E_g(cesium tribromocuprate(II)) = 1.8 eV.

Take the band gap of dipotassium tetrabromopalladate (K₂PdBr₄) to be 1.82 eV.